The bandgap of CsSc(SeO₃)₂ is 5.2 eV.

GeFe₂O₄ possesses a bandgap of around 2.3 eV.

What is the bandgap of silver sulfite? It is approximately 3.31 eV.

Consider Sr₂FeGe₂S₆O, which has a bandgap of 2.24 eV.

SrMnGe₂O₆ exhibits a bandgap of around 3.39 eV.

For LaFe0.5Mo0.5O3, $E_g$ = 2.03 eV.